| compound | unit cell, lab-measured |
|---|---|
| Sb0.28Bi0.72SI (Pnma, 300 K) | a = 8.519 Å, b = 4.154 Å, c = 10.255 Å |